How wide is the forbidden gap in CdIn2Se2S2? It's 1.95 eV. InTl has no forbidden gap: it is a metal. Going from CuCd2InSe4 to NaIn5S8, the forbidden gap rises from 1.05 eV to 2.4 eV.